| formula | electron mass [mₑ], measured |
|---|---|
| ZnO (P63mc) | 0.24 |
| SrTiO3 (Pm-3m, roughly, a density-of-states mass, at light doping, below 9 K, from the electronic specific heat, on Nb-doped single crystals) | 1.8 |